silver bismuth tetraiodide
Bandgap: 1.72 eV

Bi12TiO20
Bandgap: 3.1 eV